Zn2NBr exhibits a band gap of around 3.28 eV.

The valence and conduction bands of NiBr2 are separated by 3.5 eV.

For Tl2TeBr6, Eg = 2.06 eV.

BiBr0.5I0.5 exhibits a band gap of approximately 0.1 eV.

The accepted value for the band gap of CsPbBr2.4Cl0.6 is approximately 2.41 eV.

CsSnI2Br has a band gap of about 1.4 eV.

Bi4BrI3O4 is a semiconductor whose band gap is approximately 1.78 eV.

What is the band gap of Cs3Bi0.96Sb1.04Br9? It is around 2.47 eV.

The accepted value for the band gap of CsPb2Cl3.57Br1.43 is 4.1 eV.

Rb3Sb2Br9 is a semiconductor whose band gap is around 2.48 eV.